The valence and conduction bands of Na4MgGe2Se6 are separated by 2.53 eV. With a gap of around 2.0 eV, K2EuSiSe5 is a semiconductor. For Cu2BaSnSe3S, $E_g$ = 1.55 eV. RbTb2CuSe4 has a gap of 1.62 eV. KBiSe2 (alloy) is a semiconductor. Its gap is 0.84 eV. Tl4SiSe4 has a 1.7 eV gap. Take the gap of Cs2ZnSn3Se8 to be approximately 2.12 eV. The conduction band of Cu2ZnSiSe4 lies approximately 2.2 eV above its valence band. The accepted value for the gap of CuSeO3 is approximately 3.9 eV. Cu1.1Al0.9Se1.9 is characterized by a gap of approximately 2.61 eV.